Laboratory data

- InAlMgO4 (R-3m): unit cell (experimental) a = 3.29 Å, c = 25.66 Å
- BaTiO3 (P63/mmc, 6-layer polytype): unit cell (experimental) a = 5.724 Å, c = 13.965 Å